Experimental results

compound & method & unit cell \\
\hline
KV2PO8 (P-1, 298 K) & experiment & 13.74 Å³ per atom \\
C4H6O5N3Cl (Pca21, 100 K) & experiment & a = 17.194 Å, b = 4.94 Å, c = 8.901 Å, 9.95 Å³ per atom \\
FeSe (P63/mmc) & experiment & a = 3.636 Å, c = 5.946 Å, 17.02 Å³ per atom \\
CsErSiS4 (P212121) & experiment & a = 6.317 Å, b = 6.653 Å, c = 17.659 Å, 26.51 Å³ per atom \\
CsPbBr1.2Cl1.8 (Pnma) & experiment & a = 8.05 Å, b = 11.462 Å, c = 8.05 Å \\
P2H12PbC4S4O4 (Pbcn, 296 K) & experiment & a = 17.738 Å, b = 9.218 Å, c = 9.216 Å, 13.95 Å³ per atom \\
NaH12C4S2BrO2 (P21/c, 291 K) & experiment & 11.94 Å³ per atom \\
KTbGeS4 (P21, 298 K) & experiment & a = 6.471 Å, b = 6.645 Å, c = 8.623 Å \\